How wide is the energy gap in zinc metatitanate? It's around 3.1 eV. Consider gadolinium(III) oxide, which has an energy gap of around 5.3 eV. $E_g$(copper(II) pyrovanadate (Cu2V2O7)) = 2.2 eV. Bi2O2(OH)(NO3) is characterized by an energy gap of around 3.24 eV. What is the energy gap of Ba2Ti2Fe2As4O? It has none, as it is a metal. Cerium orthoniobate (CeNbO4) is known to have an energy gap of 3.25 eV.